Measured properties

- InSb (F-43m): melting point (experimental) 797 K
- Li2Ca (P63/mmc): melting point (experimental) 512 K